Sr2ZnSn2OS6 possesses a gap of about 3.52 eV.

For ErMn6Sn6, the gap is zero.

It takes about 3.4 eV to lift an electron across the gap of SnBr2.

The gap in SnP2S6 amounts to approximately 2.3 eV.